Bandgap
- BiOBr0.875I0.125: 2.0 eV
- CsPbBr0.9Cl2.1: 2.72 eV
- CdSnSBr2: 2.72 eV
- bismuth sulfide bromide (BiSBr): 1.88 eV
- lithium bromide: 7.6 eV
- mercuric bromoiodide: 2.7 eV
- cesium europium bromide (CsEuBr3): 2.9 eV
- cesium bromide: 7.3 eV
- indium(I) bromide (InBr): 2.13 eV
- CsPbBr2.1Cl0.9: 2.47 eV